Band gap
- LaWN3: 1.2 eV
- CsMg0.25W1.75O6: 3.5 eV
- MoWS4: 1.4 eV
- WS2: 1.35 eV
- CsZn0.25W1.75O6: 3.5 eV
- Li2WO4: 4.1 eV
- WB: 0 eV
- Be22W: 0 eV
- CsIn0.33W1.67O6: 3.5 eV
- Pb2WO5 (C2/m): 3.9 eV